Reported measurements

[lab-measured] In (I4/mmm, polycrystal): superconducting transition temperature of In with 3.002 at.% Sn (pure In: 3.40 K): value = 3.647 K
[lab-measured] BaH2 (Pnma, powder): Temperature of the structural transition from the Pnma (cotunnite) to the P63/mmc (Ni2In-type) phase without applied pressure (approximate); the hexagonal phase is stable above it: value = 775 K